Measured properties

[experimental] LiCoO2 (R-3m, by magnetic susceptibility, on a polycrystal): magnetic order = none
[experimental] Ir2UZn20 (Fd-3m): magnetic order = ferromagnetic
[experimental] Cr0.48Mn0.48Fe0.48Co0.48Ni0.48Ga0.6O4 (Fd-3m, cubic spinel, 4 K): magnetic order = ferrimagnetic
[experimental] La3OsO7 (Cmcm, powder, orthorhombic ordered defect-fluorite variant): magnetic order = antiferromagnetic
[experimental] PrCoGe3 (I4mm, down to 0.03 K, on a single crystal): magnetic order = none
[experimental] AgF2O6S2 (P21/c): magnetic order = ferromagnetic
[experimental] Mn3O4 (I41/amd, at low temperature): magnetic order = ferrimagnetic
[experimental] HfMnP (Pnma, orthorhombic TiNiSi-type): magnetic order = ferromagnetic
[experimental] UIn3 (Pm-3m, in a type-II pattern, by perturbed angular correlation, on a polycrystal, at low temperature): magnetic order = antiferromagnetic
[experimental] GdTiO3 (Pnma, with the Ti moments opposite to those of Gd, at low temperature): magnetic order = ferrimagnetic
[experimental] FeSO4F (C2/c, in a pattern similar to A type, at 2 K, by neutron diffraction, on a powder): magnetic order = antiferromagnetic
[experimental] Ga12Nd2Pd (P4/nbm, by magnetic measurements, on a single crystal, at low temperature): magnetic order = antiferromagnetic